Sr2SnSe3F2 is characterized by a bandgap of 2.24 eV. Eg(tritin tetroxide (Sn3O4)) = 2.9 eV. The bandgap of Pb0.94Sn0.06Se0.94Te0.06 (0.16 eV) is narrower than that of Li2HgSnSe4 (1.93 eV). SnS1.25Se0.75 is a semiconductor with a bandgap of approximately 1.71 eV. For Nb4Sn, the bandgap is zero.